Table 4. Band gap of some solids
Material	E_g (eV)
InSb₂S₄Cl	1.8
Li₆PS₅Cl	3.88